Some typical values of the bandgap are 2.09 eV for Ag7PbP3S12, 0.5 eV for silver chromium diselenide, 3.55 eV for TaAgSe2O7, 1.8 eV for silver thioantimonite (Ag3SbS3), 0 eV for gold dialuminide, 0 eV for Au5Al2, 4.39 eV for cuprous aluminum tetrachloride, 2.0 eV for Ga0.25Al0.75As, 0 eV for YbFe2Al10 and 4.5 eV for CALGO (CaGdAlO4).